ZnSc2S2.8Se1.2 has a wider band gap (1.83 eV) than Cd₅Te₄Se (1.43 eV). GeSe is characterized by a band gap of 1.16 eV. The band gap in Ba3Sn0.87Bi2.13Se8 amounts to about 0.79 eV.